- MgI2 (P-3m1): Solubility limit of Cl in MgI2: lowest MgI2 mole fraction at which MgI2-MgCl2 is a single MgI2-rich solid solution at the eutectic temperature of about 784 K, so that up to about 15% of the I can be replaced by Cl: value (measured) 0.85 mole fraction MgI2